Consider Sr₂SnO₄, which has an energy gap of 4.6 eV. Take the energy gap of BaZr0.92Fe0.08O3 to be approximately 3.2 eV.